What is the band gap of InSn? It has none, as it is a metal.

InTlSnS4 is a semiconductor. Its band gap is approximately 1.8 eV.

Nb2InC is metallic, so its band gap is 0 eV.

What is the band gap of AgIn5S8? It is approximately 1.8 eV.

Consider InSe, which has a band gap of 1.25 eV.

For CsIn0.33W1.67O6, the band gap is approximately 3.5 eV.